Another example is Gd3WO6Cl3, with a forbidden gap of approximately 3.65 eV. With a forbidden gap of approximately 2.83 eV, Cs3Sb0.96Bi1.04Cl9 is a semiconductor. Rubidium germanium trichloride (Eg = 3.9 eV) is a wide-gap material. The forbidden gap of Bi4Cl3IO4 is 2.24 eV.